Rb3Bi2Br9 is characterized by a band gap of 2.62 eV.

Another example is Rb2TeCl6, with a band gap of around 2.38 eV.

The band gap of Rb2Hg6S7 (1.55 eV) is narrower than that of RbPAuSe3 (1.95 eV).